Reported measurements

- Ca3Al2Si3O12 (Ia-3d, cubic garnet): shear modulus (experimental) 107 GPa
- Ca2.99Mg0.01Fe1.96Al0.04Si3O12 (Ia-3d): shear modulus (experimental) 89.7 GPa
- ZrN0.935 (Fm-3m): shear modulus (experimental) 176 GPa
- SiO2 (P41212): shear modulus (experimental) 39.1 GPa
- Mg2Si0.79Sn0.2Sb0.01 (Fm-3m, 295 K): shear modulus (experimental) 44.5 GPa
- Pu (P21/m, at 18.4 K, by resonant ultrasound spectroscopy, on a polycrystal): shear modulus (experimental) 58.9 GPa
- PbS (Fm-3m, 295 K): shear modulus (experimental) 31.9 GPa
- SiO2 (P42/mnm): shear modulus (experimental) 220.3 GPa
- MgSiO3 (Pnma, polycrystal): shear modulus (experimental) 172.9 GPa
- GaSb (F-43m): shear modulus (experimental) 34.2 GPa
- Mg1.81Fe0.19SiO4H0.024 (Imma, wadsleyite, 300 K): shear modulus (experimental) 104 GPa
- MoAlB (Cmcm, ceramic, layered orthorhombic MoAlB, 300 K): shear modulus (experimental) 151.2 GPa
- Zn (P63/mmc): shear modulus (experimental) 41 GPa
- TiC (Fm-3m): shear modulus (experimental) 182 GPa
- Gd (P63/mmc): shear modulus (experimental) 21.8 GPa
- SrO (Fm-3m): shear modulus (experimental) 58.7 GPa
- FePt (P4/mmm, 293 K): shear modulus (experimental) 90.5 GPa
- Ca3AlSb3 (Pnma, polycrystal, 300 K): shear modulus (experimental) 24.6 GPa
- Fe (Im-3m, polycrystal, 300 K): shear modulus (experimental) 78 GPa
- MnAl2O4 (Fd-3m): shear modulus (experimental) 88.7 GPa
- CaMg(SiO3)2 (C2/c): shear modulus (experimental) 72.7 GPa
- TiN (Fm-3m): shear modulus (experimental) 187 GPa
- Cr2O3 (R-3c): shear modulus (experimental) 129 GPa
- Al1.08Pt2.92 (Pm-3m, 300 K): shear modulus (experimental) 94 GPa